Reported measurements

| compound | value [A], experimental |
|---|---|
| Ni (Fm-3m): Nearest-neighbour distance (±0.01 Å) in concentrated fcc Ni-Mn with 20 at.% Mn, from the Mn and Ni K edges; an absolute distance, not a change, and the same at 25 at.% Mn | 2.53 |
| TaSi2 (P6422): Lattice constant a of right-handed P6222 TaSi2, the mirror image of P6422 (absolute value, not a difference); two left-handed P6422 crystals in the same study gave 4.7750 and 4.7812 A, so the change of hand shifts a by less than the scatter between crystals | 4.777 |
| LiGaSe2 (I-42d, 296 K): Bond length from the shared Li/Ag site to Se (average over Li and Ag) in chalcopyrite LiGaSe2 with 27.3% of the Li replaced by Ag; longer than the 2.5354 A of the Ag-free crystal | 2.5624 |
| TaSe2 (P63/mmc, powder, 3 K): Lattice constant c (one layer per cell) of TaSe2 in the octahedral 1T form (P-3m1 average cell) at 3 K, against 12.652 Å for the two-layer cell of the 2H form | 6.2563 |